ZrS3's forbidden gap is around 2.1 eV. Zr is a metallic conductor, and has no forbidden gap. KZrCuS3 is characterized by a forbidden gap of about 1.4 eV. For NaZrCuSe3, E_g = 1.0 eV.